Hg7InS6Cl5 has a wider energy gap (2.54 eV) than Al2Ag2Bi2S3Cl8 (2.2 eV). Another example is AgCl, with an energy gap of 3.2 eV. Take the energy gap of CaCl2 to be 10.5 eV.